Band gap
- La₂S₃: 2.8 eV
- Cu2CdGeS3.2Se0.8: 1.88 eV
- HgTlS₂: 1.28 eV
- AgSb0.3Bi2.7S5: 0.6 eV
- Li₂SrSiS₄: 3.94 eV
- GaNb₄S₈: 0.13 eV